Experimental results

- GaSe (R3m): Frequency of the rigid-layer (interlayer shear) E'(2) phonon in undoped ε-polytype GaSe, the reference for a Te-doping series: value (measured) 0.584 THz
- PbTe (Fm-3m): Lower bound on the zone-centre TO phonon frequency of PbTe under 4 GPa of hydrostatic pressure (not uniaxial stress) at room temperature; compression hardens the mode from about 1 THz at ambient pressure. Coarse estimate from a weak neutron signal: value (measured) 2 THz